Reported measurements

composition	elastic constant C11 (experimental) [GPa]
Fe0.612Ni0.388 (Fm-3m)	157
BaF2 (Fm-3m, at 298 K, by ultrasonic pulse superposition, on a single crystal)	92
SiO2 (P43212)	59
Au (Fm-3m)	190
Tm (P63/mmc)	92
Rh (Fm-3m, 300 K)	413
RbBr (Fm-3m, at 4.2 K, on a single crystal)	39
TeO2 (P41212, 0 K)	60
Sb (R-3m, rhombohedral A7)	99
ZrSiO4 (I41/amd)	424
CdTe (F-43m, 300 K)	54
Si(NiO2)2 (Pnma, 293 K)	238
Sc (P63/mmc, 300 K)	99
EuTi0.95Nb0.05O3 (Pm-3m, cubic perovskite, 370 K)	316
Fe0.208Ni0.792 (Fm-3m)	241
TaSi2 (P6422)	375